Band gap
- Rb₂HC₃N₃O₃: 4.96 eV
- Bi0.5Na0.5TiO3: 3.3 eV
- lithium indium oxide (LiInO₂): 4.0 eV
- SrCaTa₂(NO₂)₂: 2.35 eV